Take the band gap of RbSnAsS5 to be about 2.07 eV.

Rb2SnCl6 is characterized by a band gap of 4.42 eV.